| Material | E_g (eV) |
|---|---|
| In0.82Ga0.18As | 0.54 |
| Zn3As2 | 0.93 |